Experimental results

## Sr2CuTe0.2W0.8O6 (I4/m, calorimetric)
Experimental results
Debye temperature: 343 K

## Ce2Re3Si5 (P4/mnc, tetragonal U2Mn3Si5-type, calorimetric)
Experimental results
Debye temperature: 312 K

## TiAl3 (I4/mmm, elastic, 295 K)
Experimental results
Debye temperature: 681 K

## Ti3SiC2 (P63/mmc, polycrystal, elastic)
Experimental results
Debye temperature: 784 K

## Te (P3221, calorimetric)
Experimental results
Debye temperature: 152 K

## Mo (Im-3m)
Experimental results
Debye temperature: 423 K

## Ce (Fm-3m, polycrystal, elastic)
Experimental results
Debye temperature: 137 K

## H2 (P63/mmc, polycrystal, elastic)
Experimental results
Debye temperature: 113 K

## CsI (Pm-3m, calorimetric)
Experimental results
Debye temperature: 124 K

## Eu (Im-3m, polycrystal, elastic)
Experimental results
Debye temperature: 117 K

## Sr2CuTeO6 (I4/m, polycrystal, calorimetric)
Experimental results
Debye temperature: 381 K

## BiPd (P21, monoclinic alpha-BiPd, calorimetric)
Experimental results
Debye temperature: 163 K

## LaNiSi (I41md, polycrystal, calorimetric)
Experimental results
Debye temperature: 229 K

## EuTe (Fm-3m, elastic)
Experimental results
Debye temperature: 189 K

## Hg (R-3m)
Experimental results
Debye temperature: 71.9 K

## ZnTe (F-43m, elastic)
Experimental results
Debye temperature: 225.3 K